Consider LiEuPSe₄, which has a bandgap of around 2.0 eV.

The bandgap of Li₂In₂GeSe₆ (2.3 eV) is narrower than that of LiBa₂GaS₄ (3.54 eV).

The valence and conduction bands of Li₂PtO₃ are separated by approximately 2.3 eV.

The accepted value for the bandgap of Li₄WO₅ is approximately 4.0 eV.

Li₂CoSnS₄ (E_g = 2.42 eV) is a semiconductor.

Consider LiMgVO₄, which has a bandgap of 3.43 eV.

For LiSn, the bandgap is zero.

It takes around 3.9 eV to lift an electron across the bandgap of Li₂SrTa₂O₇.

How wide is the bandgap in LiMn₂O₄? It's 1.2 eV.